With a bandgap of 0.52 eV, CuAuSe₄ is a semiconductor. Cu₃Au has a bandgap of 0 eV. It is a metal. AuIn₅Te₈ has a 0.77 eV bandgap. Nb₃Au has no bandgap: it is a metal. Ag₃AuSe₂ is a semiconductor whose bandgap is around 0.9 eV. AuPb₂ is metallic, so its bandgap is 0 eV. How wide is the bandgap in AuSe? It's 0.6 eV. K₂Au₄CdS₄ is a semiconductor with a bandgap of about 2.79 eV. The bandgap of AuTeI is around 0.9 eV. UAs₂ is a metal (E_g = 0 eV).